Values from experiment

formula	value (lab-measured) [A]
GeO2 (P3221, film): Out-of-plane (11-20) lattice spacing of a (11-20)-oriented quartz-type GeO2 film under partly relaxed in-plane compression from an X-cut quartz substrate, up from 2.491 A in the unstrained bulk	2.506
Ca2SiO4 (Pnma, powder, 1818 K): Lattice constant a at 1545 C of alpha-Ca2SiO4, the hexagonal form (two formula units per cell) that orthorhombic Ca2SiO4 becomes on heating. Refined as orientationally disordered P63/mmc; the same phase is also described in P-3m1. An absolute value, not a change	5.532